LaFe0.5Mo0.5O3 ($E_g$ = 2.03 eV) is a semiconductor. For Mo₈Ga₄₁, the band gap is zero. SmMo₆S₈ has no band gap: it is a metal. The band gap of IrMo₃ is 0 eV, as it is metallic. MoSe₂ is known to have a band gap of approximately 1.1 eV. InMo₆Se₈ is a metal ($E_g$ = 0 eV). Mo₃C₂ is a metal, with no band gap. MoWC₂ is a metal ($E_g$ = 0 eV). The conduction band of Ag₂MoO₄ lies around 3.38 eV above its valence band. For BaMoO₄, $E_g$ = 4.43 eV.